{"formula": "MnS (F-43m, in a type-III face-centred cubic pattern, at low temperature)", "source": "experimental", "magnetic order": "antiferromagnetic"}
{"formula": "GdMnSi (P4/nmm)", "source": "experimental", "magnetic order": "ferrimagnetic"}
{"formula": "GdPdMg (P-62m, at low temperature)", "source": "experimental", "magnetic order": "ferromagnetic"}
{"formula": "NbAlRu2 (Fm-3m, apart from clusters of magnetic defects, down to 2 K, by magnetisation measurements, on a polycrystal)", "source": "experimental", "magnetic order": "none"}
{"formula": "FeTe (P4/nmm, bicollinear, in a monoclinic phase that forms on cooling, by neutron diffraction, on single crystals of Fe₁.₀₆Te, at low temperature)", "source": "experimental", "magnetic order": "antiferromagnetic"}
{"formula": "SrNi2P2 (Immm, down to 0.05 K)", "source": "experimental", "magnetic order": "none"}
{"formula": "VPt3 (I4/mmm, at 4.2 K, by magnetisation measurements)", "source": "experimental", "magnetic order": "ferromagnetic"}
{"formula": "CaCr2O4 (Pnma, in an incommensurate helical pattern)", "source": "experimental", "magnetic order": "antiferromagnetic"}